{"formula": "Pb0.9657Eu0.0343Te (Fm-3m, transverse, 4.2 K)", "source": "experimental", "electron mass [m_e]": 0.035}
{"formula": "GaSb (F-43m)", "source": "experimental", "electron mass [m_e]": 0.039}
{"formula": "SiC (F-43m, longitudinal, 45 K)", "source": "experimental", "electron mass [m_e]": 0.68}
{"formula": "AlAs (F-43m, transverse)", "source": "experimental", "electron mass [m_e]": 0.19}